FeH9C2SN3ClO3 (P-1, 153 K) was studied experimentally, and its unit cell equals 11.19 Å³ per atom.
As measured, K2Co3P4O12F4 (P21/c, 120 K) is found to have a unit cell of 13.39 Å³ per atom.
Cs2NbAgS4 (Fddd) was studied experimentally, and its unit cell equals a = 5.947 Å, b = 14.09 Å, c = 24.605 Å, 32.21 Å³ per atom.
Ni0.8Fe0.2Se2 (Pa-3, cubic pyrite) was studied experimentally, and its unit cell equals a = 5.884 Å.
As measured, VB2 (P6/mmm, 295 K) is found to have a unit cell of a = 2.998 Å, c = 3.056 Å, 7.93 Å³ per atom.
As measured, UGa3 (Pm-3m) is found to have a unit cell of a = 4.256 Å.
Ba8Cu14Ge6P26 (Pm-3n, type-I clathrate, disordered Cu/Ge/P framework, 90 K) was studied experimentally, and its unit cell equals a = 10.063 Å.
C10H12N2NiO6S2 (P-1, 296 K) was studied experimentally, and its unit cell equals 10.11 Å³ per atom.
As measured, Ba5Gd8Zn4O21 (I4/m) is found to have a unit cell of a = 13.919 Å, c = 5.768 Å, 14.70 Å³ per atom.
FeSb6Pb4S14 (P21/c) was studied experimentally, and its unit cell equals 23.81 Å³ per atom.
CoSb2(H4O3)6 (P3) was studied experimentally, and its unit cell equals a = 16.105 Å, c = 9.851 Å.
As measured, GdCo5 (P6/mmm, 300 K) is found to have a unit cell of a = 4.979 Å.
As measured, Tl2SnHgTe4 (I-42m, 175 K) is found to have a unit cell of a = 8.397 Å, c = 7.157 Å, 31.54 Å³ per atom.
Ti0.613Cr0.234Pt3.153 (Pm-3m) was studied experimentally, and its unit cell equals a = 3.911 Å.
As measured, Sb2S3 (Pnma, powder) is found to have a unit cell of b = 3.829 Å.
C6H9O7NS (P-1, 93 K) was studied experimentally, and its unit cell equals 10.75 Å³ per atom.